The gap of Ce2CoIn8 is 0 eV, as it is metallic.

Ga0.6In0.4Sb is known to have a gap of 0.4 eV.

What is the gap of YbInCu4? It has none, as it is a metal.

What is the gap of InNi3? It has none, as it is a metal.

In4Se3 and GaInP2 have gaps of 0.65 and 1.9 eV, respectively.

With a gap of 2.6 eV, In2O3(ZnO)3 is a semiconductor.

InI3 (P21/c) is a semiconductor with a gap of about 2.71 eV.

For SnIn4S8, the gap is 2.0 eV.

InPt3 has a gap of 0 eV. It is a metal.